Take the band gap of zinc carbodiimide (ZnCN2) to be 4.32 eV. The band gap of CsTaN2 (2.2 eV) is narrower than that of Mg0.375Mn0.625GeN2 (2.7 eV). The band gap of BC2N is about 2.0 eV. Cuprous azide is a wide-gap material whose band gap is 4.17 eV. The accepted value for the band gap of cuprous nitride (Cu3N) is about 1.75 eV.